| Crystal | $E_g$ (eV) |
|---|---|
| RbTiPO5 | 3.35 |
| zinc molybdate (ZnMoO4) | 3.22 |
| YVO3 | 1.7 |
| strontium tetraborate | 10.33 |